{"formula": "Al2CoO4 (Fd-3m, polycrystal): Magnetic transition temperature with 12% of Co replaced by Zn (Co0.88Zn0.12Al2O4), where the antiferromagnetic, spin-glass-like and paramagnetic phases meet; down from an antiferromagnetic transition at 9.0 K in undoped CoAl2O4", "source": "experimental", "value [K]": 3.4}
{"formula": "Ba(AsRu)2 (I4/mmm): Approximate temperature of the combined antiferromagnetic (spin-density-wave) and structural transition in Ba(Fe,Ru)2As2 with about 75% of the Ru replaced by Fe (137 K in BaFe2As2)", "source": "experimental", "value [K]": 50}
{"formula": "Cr (Im-3m): Néel temperature (commensurate antiferromagnetic order) of Cr with 13.6 at.% Fe, lowered from 311 K in pure Cr", "source": "experimental", "value [K]": 90}
{"formula": "CdTe (F-43m): Temperature at which the band gap is zero in Cd0.155Hg0.845Te (84.5% of the Cd replaced by Hg): the bands are inverted (semimetal) below it, and a positive gap opens above it", "source": "experimental", "value [K]": 77}
{"formula": "SnPSe3 (P21/c): Ferroelectric Curie temperature (paraelectric P21/c to polar phase on cooling) of SnPSe3 with 72% of the Se replaced by S, the Lifshitz-point composition; it rises with S content", "source": "experimental", "value [K]": 281.31}
{"formula": "Cr (Im-3m): Néel temperature (incommensurate spin-density-wave antiferromagnetic order) of Cr with 3.7 at.% V in place of Cr, lowered from 311 K in pure Cr", "source": "experimental", "value [K]": 19}
{"formula": "Zr(Fe2Si)2 (P42/mnm, polycrystal): Temperature below which weak short-range magnetic order (dominantly antiferromagnetic interactions) appears in unsubstituted ZrFe4Si2, the x = 0 member of the ZrFe4(Si1-xGex)2 series", "source": "experimental", "value [K]": 6}
{"formula": "La(MnGe)2 (I4/mmm, polycrystal): Curie temperature of LaMn2Ge2 (approximate): transition on cooling from the antiferromagnetic flat spiral to an incommensurate canted (conical) ferromagnet", "source": "experimental", "value [K]": 320}
{"formula": "TiCoO3 (R-3, polycrystal): Antiferromagnetic ordering (Néel) temperature of CoTiO3 with 95% of the Co replaced by Ni (38 K with no Ni)", "source": "experimental", "value [K]": 23}
{"formula": "Fe2GeO4 (Fd-3m): Curie-Weiss temperature of paramagnetic GeFe2O4 with the field along [110] (negative means net antiferromagnetic coupling between Fe spins)", "source": "experimental", "value [K]": -31.9}
{"formula": "SrTiO3 (Pm-3m): Antiferrodistortive (octahedral tilt) ordering temperature, cubic Pm-3m to tetragonal I4/mcm on cooling, with 0.9% of the Sr replaced by Ca; up from about 105 K in pure SrTiO3", "source": "experimental", "value [K]": 139}
{"formula": "Co (Fm-3m): Curie temperature of cobalt in its high-temperature face-centred cubic phase: ferromagnetic order (parallel spins) below it, paramagnetic above; rounded value quoted from earlier magnetization measurements", "source": "experimental", "value [K]": 1400}
{"formula": "Fe2P (P-62m): Ferromagnetic Curie temperature of Fe2P with 0.16 Ni per formula unit in place of Fe (8% of the Fe), the maximum across the Fe2P-Ni2P series", "source": "experimental", "value [K]": 342}
{"formula": "Fe3GeTe2 (P63/mmc, film, 5 layers): Ferromagnetic Curie temperature of a five-layer (4 nm) Fe3GeTe2 sheet, the thickness below which it drops fast towards 130 K in the monolayer; the bulk's is about 220 K", "source": "experimental", "value [K]": 207}
{"formula": "SbAs (R3m, powder): Chemical order-disorder transition temperature of SbAs (approximate): on heating, GeTe-type ordering of Sb and As on the two sites (R3m, about 80/20 site occupancy) gives way to a random A7 solid solution (R-3m); the lattice parameters change rapidly between 500 and 600 K, suggesting a first-order transition", "source": "experimental", "value [K]": 550}
{"formula": "MoTe2 (P21/m): Temperature of the structural transition from monoclinic 1T' to polar orthorhombic Td stacking in MoTe2-xSex with x = 0.04 (2% of Te replaced by Se); mean of the resistivity kinks on cooling (272 K) and heating (305 K), against 252 K undoped", "source": "experimental", "value [K]": 289}
{"formula": "Na (Im-3m): Temperature below which bcc Na partly transforms martensitically on cooling at 1 atm to a stacking-faulted close-packed phase (assigned to hcp by Barrett; later work finds hcp mixed with 9R or longer polytypes)", "source": "experimental", "value [K]": 36}
{"formula": "HgTe (F-43m, film): Temperature at which the Γ6–Γ8 gap of Hg1-xCdxTe with x = 0.155 passes through zero; the bands are inverted (semimetal) below it and a normal gap opens above it", "source": "experimental", "value [K]": 77}
{"formula": "BaCoSO (Cmcm): Néel temperature, below which the Co spins order antiferromagnetically with propagation vector (1/2,0,0)", "source": "experimental", "value [K]": 222}
{"formula": "HfFe6Ge6 (P6/mmm, powder): Approximate spin-reorientation temperature of antiferromagnetic HfFe6Ge6 (not the Néel temperature): on cooling below it, a fraction of the Fe moments cants away from the c axis", "source": "experimental", "value [K]": 100}
{"formula": "FeTe (P63/mmc, nanostructure, 32 nm): Antiferromagnetic ordering (Neel) temperature of tetragonal P4/nmm FeTe, 32 nm thick plate; hexagonal P63/mmc plates of similar thickness in the same study are instead ferromagnetic below about 220 K", "source": "experimental", "value [K]": 70}
{"formula": "LiFeP2O7 (P21): Néel temperature, below which the Fe3+ spins order as a canted antiferromagnet (the two Fe spins of the cell antiparallel, mainly along a, with a weak ferromagnetic component along b)", "source": "experimental", "value [K]": 26.86}
{"formula": "MnCo2Si (Fm-3m, polycrystal): Ferromagnetic Curie temperature with 5% of the Co replaced by Ir (Co1.9Ir0.1MnSi), against 1008 K undoped", "source": "experimental", "value [K]": 983}
{"formula": "CrBr3 (R-3, film, 2 layers): Ferromagnetic ordering (Curie) temperature of a CrBr3 bilayer, taken where the hysteresis disappears (bulk quoted as 37 K)", "source": "experimental", "value [K]": 35}